Measured properties

compound & method & longitudinal speed of sound [km/s] \\
\hline
NaBr (Fm-3m, 298 K) & experiment & 3.3 \\
V5Si3 (I4/mcm, by ultrasonic measurement) & experiment & 7.8 \\
Al0.995Fe0.005HO2 (Pnma) & experiment & 9.4 \\
AlHO2 (Pmn21, 295 K) & experiment & 10 \\
ZrMoFe (P63/mmc, 99.2% dense) & experiment & 5.3 \\
Cr2Se3 (R-3, polycrystal) & experiment & 4.1 \\
V5Si3 (I4/mcm) & experiment & 7.8 \\
Ba0.42Ni4Sb8.2Sn3.8 (Im-3, 98% dense, 295 K) & experiment & 4.2 \\
LuPO4 (I41/amd, as a Hill average, from the elastic constants) & experiment & 6.4 \\
Y2O3 (Ia-3, polycrystal, 99.7% dense) & experiment & 6.9 \\
Zr1.12Ir0.98Sb0.90 (F-43m, 97% dense, 295 K) & experiment & 4.5 \\